The band gap is 3.0 eV for Pb₂Ti₄O₉F₂ and 2.11 eV for EuAgSeF.